FeSi4P4
Band gap: 1.18 eV

Cd4P2Cl3
Band gap: 2.21 eV

UFe4P12
Band gap: 0.05 eV

GeP
Band gap: 0.9 eV

Pd5P2
Band gap: 0 eV

Mg3P2
Band gap: 1.6 eV